Ag2ZrF2(SeO3)2 is a wide-gap material. Its forbidden gap is 3.12 eV.

ZrIrSb is a semiconductor with a forbidden gap of approximately 1.9 eV.

What is the forbidden gap of Bi2Zr2O7? It is 2.27 eV.

It takes approximately 3.5 eV to lift an electron across the forbidden gap of ZnSnO3.

The forbidden gap of ZnGa2Te4 (1.35 eV) is narrower than that of ZnS0.5Te0.5 (2.36 eV).